| Material | Forbidden gap (eV) |
|---|---|
| Cu1.96Zn0.99Ge0.28Si0.74Se4 | 1.86 |
| hafnium diselenide (HfSe₂) | 1.13 |
| TlSbSe₂ | 0.82 |
| Li₂BaSiSe₄ | 2.47 |
| Sn2SbS1.5Se0.5I3 | 1.55 |
| La₃LuSe₆ | 1.26 |